formula	value (lab-measured) [K]
Mn(SbSe2)2 (C2/m): Curie-Weiss temperature of paramagnetic, slow-cooled MnSb2Se4 (26% Mn/Sb antisite disorder); the negative sign means that the net exchange between Mn spins is antiferromagnetic	-75
Co3(SnS)2 (R-3m): Curie temperature of the ferromagnetic order (easy axis c), measured in 200 Oe	175
Mn3Sn (P63/mmc, powder): Temperature (approximate) at which, on cooling, the inverse triangular antiferromagnetic order changes to an incommensurate amplitude-modulated conical order with no net moment	280
CrTe (P63/mmc, nanostructure, 30 nm): Ferromagnetic Curie temperature of freestanding (0001) CrTe nanosheets mainly 20-40 nm thick; the bulk crystal gave about 343 K by the same method	367
LaCrGe3 (P63/mmc): Curie temperature of the ferromagnetic order of the Cr moments (easy axis c), from low-field magnetization	88
Al(FeB)2 (Cmmm): Curie temperature of AlFe2B2: ferromagnetic order (easy axis a) sets in below it, by a second-order transition from the paramagnet	274
Ba(NiAs)2 (I4/mmm): Onset temperature on cooling of the structural transition of BaNi2As2 from tetragonal to the low-symmetry phase (indexed as triclinic) under 5.4 GPa; it is 135 K at ambient pressure	110
Ni3(SnS)2 (R-3m): Ferromagnetic Curie temperature of Co3Sn2S2, the end member with all the Ni of Ni3Sn2S2 replaced by Co	177